Li4P2S6 is known to have a band gap of around 3.74 eV. E_g(Ba3S(GeOS3)) = 3.63 eV. Cu2GeS0.6Se2.4 is a semiconductor with a band gap of 1.07 eV. Ba2SnS3F2 (E_g = 3.21 eV) is a wide-gap material.